Silver orthothioarsenite (Ag3AsS3) is characterized by a bandgap of about 2.0 eV.

LaS0.108Se0.892F has a bandgap of around 2.23 eV.